Some typical values of the band-gap energy are 0.16 eV for Cd0.2595Hg0.7405Te, 1.0 eV for MoTe2, 0.33 eV for Bi2Te2.1Se0.9, 2.0 eV for Te2V2O9, 3.98 eV for Li2HfTeO6, 0.25 eV for Tl2SnTe5, 0.77 eV for Co2Ge3Te3, 0.43 eV for Ag8GeTe6, 3.3 eV for Rb2Te and 0 eV for Rh3Te4.